RbPb2Br5
Bandgap: 3.51 eV

Cs3Bi2Br4.48Cl4.52
Bandgap: 2.78 eV